For Ge30P16Te8, the forbidden gap is 0.62 eV. Silver bismuth telluride (AgBiTe2) is a narrow-gap material. Its forbidden gap is about 0.3 eV. Te2P2O9 exhibits a forbidden gap of 4.3 eV. For copper(I) telluride (Cu2Te), E_g = 1.04 eV. AgPbBiTe3 is characterized by a forbidden gap of 0.28 eV. E_g(Ga2Se0.6Te2.4) = 1.2 eV. PbTe0.65Se0.35 is characterized by a forbidden gap of 0.3 eV. It takes around 1.73 eV to lift an electron across the forbidden gap of Cs2TeBr4I2. The forbidden gap of zirconium tritelluride is 0 eV, as it is metallic. Te2V2O9 is characterized by a forbidden gap of 2.0 eV.